Eg(Sr3BiN) = 0.89 eV.

Consider CsBi4Te6, which has a band gap of approximately 0.1 eV.